{"formula": "Y0.95Ca0.05CrO3 (Pnma, 295 K)", "source": "experimental", "Poisson's ratio": 0.246}